Table 2. Bandgap of some solids
Material	$E_g$ (eV)
cerium monosilicide	0
cerium monosulfide (CeS)	0
CeIn₃	0
CeMgZn₂	0
Ce₂IrIn₈	0
CeTmS₃	1.3